Some typical values of the band-gap energy are 3.0 eV for Cs₂In₂Cl₆, 2.8 eV for CrOCl, 1.12 eV for Nb₃Cl₈, 6.4 eV for CdCl₂, 1.52 eV for Te₃Cl₂, 5.2 eV for PbClF, 3.9 eV for SnCl₂, 3.0 eV for Cs₃Sb₂Cl₉, 3.26 eV for Hg₃Bi₂S₂Cl₈ and 1.49 eV for Nb₃Se₅Cl₇.